| Material | Band gap (eV) |
|---|---|
| ZnHg₃S₂Cl₄ | 2.65 |
| CsAgCl₂ | 4.17 |
| Ba0.999Eu0.001ClI | 6.26 |
| lithium chloride | 9.4 |
| bismuth tellurochloride (BiTeCl) | 0.7 |
| silver chloride (AgCl) | 3.2 |
| Hg₄BiSe₂Cl₅ | 2.53 |
| cesium sodium indium chloride (Cs₂NaInCl₆) | 4.9 |
| CuSe₂Cl | 1.45 |
| CsPb2Cl1.77Br3.23 | 3.91 |